CsMgI3 has a wider band gap (4.8 eV) than Cs3Bi0.4Sb1.6Br9 (2.47 eV).